Gd2MoO6 has a 3.28 eV band gap.

Sr2ZnSn2OS6 exhibits a band gap of approximately 3.52 eV.

For Sr2NiWO6, the band gap is 3.17 eV.

It takes around 2.58 eV to lift an electron across the band gap of YCuOSe.

Take the band gap of Ba1.9Eu0.1MgSi2O7 to be around 6.89 eV.

For BiGdO3, E_g = 2.25 eV.

Ti0.77Ge0.23O2 is characterized by a band gap of about 3.03 eV.

For Ba3Fe2O5Cu2S2, the band gap is 1.03 eV.

Another example is Sr2ZnCu2(SO)2, with a band gap of around 2.7 eV.

LaTaO2N is a semiconductor whose band gap is about 1.9 eV.